Table 7. Band-gap energy of some solids
Material	Eg (eV)
CrSb2	0.16
CrPS4 (C2)	2.0
Cr5B3	0
HoFe0.5Cr0.5O3	1.94